HoNbO4 is known to have a band gap of 4.93 eV.

NaNbO3 has a 3.4 eV band gap.